CuTe₂ has no bandgap: it is a metal.

Te₂P₂O₉ is characterized by a bandgap of approximately 4.3 eV.